The band gap of LaRhIn5 is 0 eV, as it is metallic.

GdRh3C is a metal, with no band gap.